What is the bandgap of strontium yttrium tantalate (Sr₂YTaO₆)? It is about 4.7 eV. Take the bandgap of Sr₃BiN to be 0.89 eV. Strontium hexaboride has a 1.0 eV bandgap. SrTiN₂ is known to have a bandgap of 1.63 eV.